Measured properties

In the laboratory, Th8Al4H11 (P-42m) shows a unit cell of a = 7.68 Å, c = 19.073 Å, 16.30 Å³ per atom.
In the laboratory, SrCo3P4O14 (P21/c, 293 K) shows a unit cell of 11.52 Å³ per atom.
According to lab measurements, Ta4.811Ni4.189P4 (I4/m) has a unit cell of a = 9.847 Å, c = 3.518 Å.
According to lab measurements, C5H6O4N2 (P212121, 173 K) has a unit cell of a = 7.615 Å, b = 8.559 Å, c = 9.341 Å, 8.95 Å³ per atom.
In the laboratory, Li2CoNiO4 (R-3m) shows a unit cell of a = 2.841 Å, c = 14.113 Å.
According to lab measurements, C16H22N2O5 (P1, 293 K) has a unit cell of 9.39 Å³ per atom.
According to lab measurements, LaNiSi (I41md, powder) has a unit cell of a = 4.178 Å, c = 14.066 Å.
According to lab measurements, CsPrC2O6 (P-1) has a unit cell of 14.95 Å³ per atom.